{"formula": "AlRu (Pm-3m)", "source": "lab-measured", "melting point [K]": 2330}
{"formula": "Lu2Si2O7 (C2/m)", "source": "lab-measured", "melting point [K]": 2270}
{"formula": "RbCoCl3 (P63/mmc)", "source": "lab-measured", "melting point [K]": 759}
{"formula": "NiAl (Pm-3m)", "source": "lab-measured", "melting point [K]": 1910}
{"formula": "MgAl2O4 (Fd-3m)", "source": "lab-measured", "melting point [K]": 2410}
{"formula": "PrSF (P4/nmm)", "source": "lab-measured", "melting point [K]": 1660}
{"formula": "CeSn3 (Pm-3m)", "source": "lab-measured", "melting point [K]": 1440}
{"formula": "Tl9SbTe6 (I4/m)", "source": "lab-measured", "melting point [K]": 798}
{"formula": "Ca0.582Sr0.418F2 (Fm-3m)", "source": "lab-measured", "melting point [K]": 1650}
{"formula": "ThN (Fm-3m)", "source": "lab-measured", "melting point [K]": 3090}
{"formula": "CaSc2O4 (Pnma)", "source": "lab-measured", "melting point [K]": 2380}
{"formula": "La4Bi3 (I-43d)", "source": "lab-measured", "melting point [K]": 1940}
{"formula": "InBi (P4/nmm)", "source": "lab-measured", "melting point [K]": 383}
{"formula": "Bi2Te3 (R-3m)", "source": "lab-measured", "melting point [K]": 853}
{"formula": "SeOF2 (Pca21)", "source": "lab-measured", "melting point [K]": 288}
{"formula": "MgCl2 (R-3m)", "source": "lab-measured", "melting point [K]": 987}
{"formula": "As2Te3 (C2/m)", "source": "lab-measured", "melting point [K]": 648}
{"formula": "Y2Zn17 (R-3m, polycrystal)", "source": "lab-measured", "melting point [K]": 1160}
{"formula": "Gd2Zn17 (R-3m, polycrystal)", "source": "lab-measured", "melting point [K]": 1210}
{"formula": "PbF2 (Fm-3m)", "source": "lab-measured", "melting point [K]": 1100}
{"formula": "SBr (Aea2)", "source": "lab-measured", "melting point [K]": 227}
{"formula": "ScAu (Pm-3m, polycrystal)", "source": "lab-measured", "melting point [K]": 1950}
{"formula": "C6H5NO2 (P21/c)", "source": "lab-measured", "melting point [K]": 279}
{"formula": "CuHf2 (I4/mmm)", "source": "lab-measured", "melting point [K]": 1580}
{"formula": "C22H12O2S3 (Pnma)", "source": "lab-measured", "melting point [K]": 535}
{"formula": "Rb (Im-3m)", "source": "lab-measured", "melting point [K]": 312}
{"formula": "CsCuPSe3 (P21/c, powder)", "source": "lab-measured", "melting point [K]": 943}
{"formula": "CsCN5O2 (C2/c)", "source": "lab-measured", "melting point [K]": 431}
{"formula": "NdCd (Pm-3m)", "source": "lab-measured", "melting point [K]": 1310}
{"formula": "AgCa (Cmcm)", "source": "lab-measured", "melting point [K]": 939}
{"formula": "Cs2O (R-3m)", "source": "lab-measured", "melting point [K]": 768}
{"formula": "InBO3 (R-3c, polycrystal)", "source": "lab-measured", "melting point [K]": 1880}